The band gap of LiTaO3 is 4.7 eV. CsH3(SeO3)2 is a wide-gap material with a band gap of about 4.77 eV. LiIO3 is a wide-gap material whose band gap is about 4.37 eV. Lu0.5Er0.5VO4 is a wide-gap material. Its band gap is 3.68 eV.